Experimental results

Ba2SnO4 (I4/mmm, powder) by measurement -> unit cell c = 13.299 Å